Gap
- ThSi₂: 0 eV
- ThB: 0 eV
- B₂Ru₃Th: 0 eV
- Ru₂Th: 0 eV
- ThTeO: 1.45 eV
- Ir₃Th: 0 eV